| Crystal | Band gap (eV) |
|---|---|
| Cu2WO4 | 1.97 |
| CuInS1.2Se0.8 | 1.16 |